Some typical values of the energy gap are 2.16 eV for Ba₄Ga₄SnSe₁₂, 0.7 eV for Si0.046Ge0.945Sn0.009, 0.97 eV for SnSe0.67S0.3I0.03 and 2.4 eV for BaSnS₂.